The conduction band of PrLuSe₃ lies 1.56 eV above its valence band.

PrB₂Rh₂C is a metal ($E_g$ = 0 eV).

PrFeO₃ is a semiconductor with a bandgap of 1.99 eV.

PrRu₄Sb₁₂ is metallic, so its bandgap is 0 eV.